EuCu2SiS4 has a wider band gap (2.36 eV) than Cu3YTe3 (0.72 eV).